Sb₂Se₃ is a semiconductor whose band gap is around 1.2 eV.

Sb₂Te₃ has a 0.3 eV band gap.

Take the band gap of CsSbS₆ to be around 2.25 eV.

USb is a metal (E_g = 0 eV).

Consider Al0.8Ga0.2Sb, which has a band gap of about 1.49 eV.

FeSb₂Te has a 0.27 eV band gap.

Take the band gap of Al0.4Ga0.6Sb to be around 1.16 eV.

PdSbSe is a metal, with no band gap.

For MnSb₂Se₄, the band gap is 0.31 eV.

SrHgSnS₄ possesses a band gap of 2.72 eV.